The band gap in Fe1.4Ga0.6O3 amounts to around 2.46 eV. FeSb2Te is a narrow-gap material whose band gap is approximately 0.27 eV. E_g(TaFeSb) = 0.53 eV. FeGa5U has no band gap: it is a metal. Fe2Mo3O8 is known to have a band gap of approximately 1.0 eV. PrFeO3 has a band gap of about 1.99 eV. For Fe2GeS4, E_g = 1.36 eV. What is the band gap of CrFeAs? It has none, as it is a metal. GdFeO3 has a wider band gap (2.21 eV) than GdFe2BiO6 (1.8 eV).